Measured properties

| compound | value [% of Fe replaced by In], experimental |
|---|---|
| BaFeO3 (Pm-3m, polycrystal): Lowest In content studied at which air-sintered, oxygen-deficient BaFe1-xInxO3-δ is single-phase cubic perovskite at room temperature (10, 15 and 20% In are cubic; 5% is rhombohedral) | 10 |